Band gap
- Zn0.95Mg0.05O: 3.26 eV
- Cu3LiSn2O6: 2.2 eV